CuGa0.95In0.05Se2
Band gap: 1.65 eV

Cd(InTe2)2
Band gap: 1.15 eV

Ce2IrIn8
Band gap: 0 eV

diindium trisulfide
Band gap: 2.0 eV

thallium indium diselenide
Band gap: 1.21 eV

In0.91Ga0.09As
Band gap: 0.47 eV